Lutetium dihydride has no band gap: it is a metal.

Another example is alane (AlH3), with a band gap of approximately 3.72 eV.

CsH3(SeO3)2 has a 4.77 eV band gap.

Na2H3C3N3O4 possesses a band gap of 5.06 eV.